What is the band gap of La3Sn5? It has none, as it is a metal.

CeIrSn has no band gap: it is a metal.

Cs2Sb2Sn3S10 is a semiconductor whose band gap is 2.34 eV.

Another example is Cs2SnCl4.86Br1.14, with a band gap of 4.03 eV.

NaSn2As2 has a band gap of 0 eV. It is a metal.

For InCuSnS4, Eg = 1.52 eV.

The band gap of cadmium metastannate (CdSnO3) is around 3.0 eV.

With a band gap of 1.9 eV, BaMnSnS4 is a semiconductor.

SnS1.6Se0.4 is a semiconductor whose band gap is about 1.9 eV.

In4SnSe4 is characterized by a band gap of 1.6 eV.